The band gap is 0.18 eV for Bi0.6Sb1.4Te3, 1.0 eV for MoTe2, 0.2 eV for Ge(BiTe2)2, 3.52 eV for Ba2ZnTeO6, 1.4 eV for La2Te3, 2.15 eV for CsCuTeS3, 0.55 eV for PbFe2Te4, 0.19 eV for Tl4PbTe3, 1.48 eV for CdTe and 1.64 eV for Cd0.95Be0.05Te.